LuH2 is metallic, so its band gap is 0 eV.

The band gap of Mg2Ge0.6Si0.4 (0.75 eV) is narrower than that of Sr1.31Pb0.69GeSe4 (1.65 eV).

ZrGeTe4 is a semiconductor with a band gap of around 0.5 eV.